Table 9. Band gap of some solids
Material	$E_g$ (eV)
manganese phosphorus trisulfide (MnPS₃)	3.0
Cu3NbS3.4Se0.6	2.44
Zr₂SC	0
GeS0.63Se0.37	1.42
lithium orthothiostannate (Li₄SnS₄)	3.54
SnS1.74Se0.26	1.92
lanthanum monosulfide (LaS)	0
CsDyZnS₃	3.84
platinum disulphide (PtS₂)	0.95
Ce₃Cl(SiS₄)₂	2.77